For KPAuSe3, E_g = 1.93 eV. TmMo6Se8 is metallic, so its gap is 0 eV. The accepted value for the gap of Ba2InSbSe5 is around 1.92 eV. The accepted value for the gap of LiIn2CuSe4 is 1.5 eV. LiH3(SeO3)2 is known to have a gap of 4.9 eV. Li5AlSe4 exhibits a gap of around 3.65 eV. The gap in Bi2Se3 amounts to around 0.27 eV. It takes about 2.57 eV to lift an electron across the gap of CsCdDySe3. Another example is GeS0.39Se0.61, with a gap of 1.33 eV. For EuSe, the gap is 1.8 eV.